LuNiBC has a gap of 0 eV. It is a metal. What is the gap of YAl3(BO3)4? It is approximately 7.5 eV. For CuB2O4, Eg = 4.0 eV. YNi4B is a metallic conductor, and has no gap. Take the gap of LaBS3 to be 3.18 eV. CoB is a metal, with no gap. Consider BP, which has a gap of 2.0 eV. Ba2Ca(BO2)6 is an insulator with a gap of 6.97 eV. For YbB6, the gap is around 0.3 eV. With a gap of about 6.2 eV, BaB2O4 is an insulator.